LaGdCuO4 has a 1.8 eV bandgap. The bandgap of LaGa2 is 0 eV, as it is metallic. LaMg is a metallic conductor, and has no bandgap. LaOMnAs's bandgap is 1.07 eV. LaPt is a metallic conductor, and has no bandgap. LaIrGe3 has no bandgap: it is a metal.